The conduction band of Co(SbO₃)₂ lies 1.82 eV above its valence band.

The band gap of Co₃Th₇ is 0 eV, as it is metallic.

CoHf₂ is a metal (Eg = 0 eV).

CoGa₂O₄ is a wide-gap material whose band gap is 3.55 eV.